Sr5Ta4O15
Band gap: 4.75 eV

CuTa2O6
Band gap: 2.4 eV

KTaN2
Band gap: 2.5 eV

Ta7Fe3B8
Band gap: 0 eV

OsTa
Band gap: 0 eV

CoTa2
Band gap: 0 eV

CaTa2O6
Band gap: 4.0 eV

KTaO3 (perovskite)
Band gap: 3.57 eV

SrCaTa2(NO2)2
Band gap: 2.35 eV

CsTaGeS5
Band gap: 1.99 eV